Reported measurements

KI (Fm-3m) | experimental | longitudinal speed of sound 2.623 km/s
U3Si2 (P4/mbm, polycrystal, 96% dense, 300 K) | experimental | longitudinal speed of sound 3.772 km/s
CoCu2SnSSe3 (I-42m, 97% dense, 295 K) | experimental | longitudinal speed of sound 3.713 km/s
FeSiO3 (Pbca, 295 K) | experimental | longitudinal speed of sound 6.524 km/s
LuNi0.92Co0.08Sb (F-43m, 295 K) | experimental | longitudinal speed of sound 4.588 km/s
Ga6Te10Pb (P3121, polycrystal, 98% dense, 298 K) | experimental | longitudinal speed of sound 2.633 km/s
LiF (Fm-3m) | experimental | longitudinal speed of sound 7.323 km/s
Cu0.2Ag0.8InTe2 (I-42d, 295 K) | experimental | longitudinal speed of sound 3.252 km/s
CaMg(CO3)2 (R-3) | experimental | longitudinal speed of sound 7.34 km/s
CO2 (Pa-3, 80 K) | experimental | longitudinal speed of sound 2.9 km/s
SrCuSb (P63/mmc, polycrystal, 295 K) | experimental | longitudinal speed of sound 4.237 km/s
W (Pm-3n, film) | experimental | longitudinal speed of sound 4.907 km/s
Gd (P63/mmc) | experimental | longitudinal speed of sound 2.95 km/s
SiO2 (P3121) | experimental | longitudinal speed of sound 6.02 km/s
SrCO3 (Pnma) | experimental | longitudinal speed of sound 5.3 km/s
Er (P63/mmc) | experimental | longitudinal speed of sound 3.13 km/s